LaS0.108Se0.892F has a bandgap of 2.23 eV.

For Fe2Ge2La, the bandgap is zero.

LaZnAsO has a 1.5 eV bandgap.

LaPtSi is metallic, so its bandgap is 0 eV.